Rb2Gd4Cu4S9
Band gap: 1.94 eV

Rb2MnP2Se6
Band gap: 2.41 eV